SF6 (Im-3m, 187 to 221 K): temperature coefficient of the adiabatic C11 between 187 and 221 K | lab-measured | value -0.46 kbar/K